When Cd0.92Ga0.08O (Fm-3m, film) is measured, the unit cell is a = 4.691 Å. When BaB2O4 (R3c, 323 K) is measured, the unit cell is a = 12.581 Å, c = 12.795 Å, 13.92 Å³ per atom.